Table 2. Bandgap of some solids
Material	E_g (eV)
Mo₃P	0
Mo0.5Tc0.5	0
MoN	0
La₂Mo₃O₁₂	3.6